It takes 8.7 eV to lift an electron across the band gap of lanthanum orthophosphate. How wide is the band gap in bismuth pyrotitanate? It's 3.0 eV. NaBiMoWO8 is known to have a band gap of around 3.24 eV. The band gap of Cs4HgSe4HO0.5 is 1.7 eV. It takes 2.83 eV to lift an electron across the band gap of Cd0.5Ca0.5O. The valence and conduction bands of ferrous chromite (FeCr2O4) are separated by 2.5 eV.